[measured] PbTe (Fm-3m, at 4 K): gap (negative if inverted) = 0.19 eV